BaZr0.96Fe0.04O3 exhibits a band gap of around 3.4 eV.

It takes approximately 2.5 eV to lift an electron across the band gap of Bi6Fe2Ti3O18.

CaFeOS has a band gap of around 1.43 eV.

K0.8Fe1.6Se2 has a 0.5 eV band gap.

Lead hexaferrite (PbFe12O19) has a wider band gap (2.3 eV) than iron disilicide (0.85 eV).